Band gap
- lanthanum sesquiselenide: 2.3 eV
- LaAuSb2: 0 eV
- LaRu2Si2: 0 eV
- lanthanum monoselenide (LaSe): 0 eV